Table 7. Energy gap of some solids
Material	$E_g$ (eV)
CsCu₅S₃	1.41
InCuSeS	1.2
Cu1.95Zn1.00Ge0.37Si0.64Se4	1.78
CsCuBr₃	1.8
CuGaS₂	2.43
CsCe₂CuSe₄	1.55